Values from experiment

Measurements on Mn3N2 (I4/mmm, powder, 11 K) yield a unit cell of c = 12.104 Å.

Measurements on Fe0.943O (Fm-3m) yield a unit cell of a = 4.307 Å.

By experiment, one obtains for C10H28Cl4P4Si (P-1, 100 K) a unit cell of 11.06 Å³ per atom.

By experiment, one obtains for SrLa2Al2O7 (I4/mmm) a unit cell of a = 3.771 Å, c = 20.197 Å.

By experiment, one obtains for VCr2C2 (Cmcm) a unit cell of a = 2.854 Å, b = 9.284 Å, c = 6.999 Å.

By experiment, one obtains for Cu2H3ClO3 (P21/c) a unit cell of 10.57 Å³ per atom.

Measurements on CePdTl (P-62m) yield a unit cell of a = 7.84 Å, c = 3.963 Å.

Measurements on Ba3P3I2 (Pnma) yield a unit cell of a = 17.195 Å, b = 4.624 Å, c = 14.272 Å, 35.46 Å³ per atom.

By experiment, one obtains for Ho5Ni2In4 (Pbam, powder, 300 K) a unit cell of c = 3.574 Å.

Measurements on CoTeMoO6 (P21212, 293 K) yield a unit cell of b = 5.246 Å.

By experiment, one obtains for C6H6ON2I2 (P-1, 293 K) a unit cell of 13.46 Å³ per atom.

Measurements on Sm3OsO7 (Pna21) yield a unit cell of a = 14.773 Å, b = 7.433 Å, c = 10.763 Å, 13.43 Å³ per atom.

Measurements on CaFeSeO (Cmc21, powder, 295 K) yield a unit cell of a = 3.897 Å, b = 13.22 Å, c = 5.936 Å.

By experiment, one obtains for LiTb5Sn3 (P63/mcm, 293 K) a unit cell of a = 9.012 Å, c = 6.574 Å, 25.69 Å³ per atom.

By experiment, one obtains for Ba2La2Ni(WO6)2 (R-3, powder, 295 K) a unit cell of c = 27.339 Å.

By experiment, one obtains for KLaO2 (R-3m) a unit cell of a = 3.7 Å, c = 18.71 Å, 18.49 Å³ per atom.